The accepted value for the gap of MgBi₂O₆ is 1.8 eV.

YMg₂Cu₉ has a gap of 0 eV. It is a metal.

MgGa₂Se₄ (I-4) and Sr₂Mg(BO₃)₂ have gaps of 2.96 and 7.21 eV, respectively.